Cd₄GeS₆ exhibits a band gap of 2.52 eV. Cu₂ZnSiS₄ possesses a band gap of around 3.04 eV. K₂Sn₂S₈ is characterized by a band gap of 2.16 eV. BiCuOS0.5Se0.5 exhibits a band gap of 0.89 eV.